| Material | $E_g$ (eV) |
|---|---|
| C₁₄H₁₄N₂O₂ | 2.5 |
| H₂ | 15.0 |
| HfN | 0 |
| SmHfO₂N | 2.85 |
| HfSe₃ | 1.02 |
| HfSe₂ | 1.13 |
| HfGeTe₄ | 0.6 |
| HfO₂ | 5.8 |
| HfNCl | 3.5 |
| Nd₂Hf₂O₇ | 5.0 |